Experimental results

composition & method & unit cell \\
\hline
CaHClO (P63mc) & experiment & a = 3.864 Å, c = 9.904 Å \\
MgTi2O5 (Cmcm, powder) & experiment & a = 3.739 Å, b = 9.719 Å, c = 10.016 Å \\
GaMo3 (Pm-3n, 300 K) & experiment & a = 4.945 Å, 15.11 Å³ per atom \\
FeS2 (Pca21) & experiment & a = 5.417 Å, b = 5.417 Å, c = 5.417 Å, 13.25 Å³ per atom \\
C10H14CoN8O2 (C2/m, 293 K) & experiment & 10.68 Å³ per atom \\
Ba2TbSbO6 (Fm-3m) & experiment & a = 8.452 Å, 15.09 Å³ per atom \\
K2UCrI2O12 (P21/c, 193 K) & experiment & 16.69 Å³ per atom \\
LiMg2Tl (Fm-3m) & experiment & a = 6.837 Å, 19.97 Å³ per atom \\
NdRuAsO (P4/nmm) & experiment & c = 8.292 Å \\
BaPH2CO5 (C2/c, 120 K) & experiment & 12.33 Å³ per atom \\
CuC32N8F16 (P-1, 173 K) & experiment & 11.89 Å³ per atom \\
K2HgSe2O (P21/c, 100 K) & experiment & 29.07 Å³ per atom \\
YbNi0.8Cu0.2Al (P-62m, 300 K) & experiment & a = 6.982 Å, c = 3.786 Å \\
AlAsO4 (P3221, 293 K) & experiment & a = 5.027 Å, c = 11.213 Å \\
NdPt5 (P6/mmm) & experiment & a = 5.35 Å, c = 4.39 Å \\
C6H13NO2 (P1, 150 K) & experiment & 8.20 Å³ per atom \\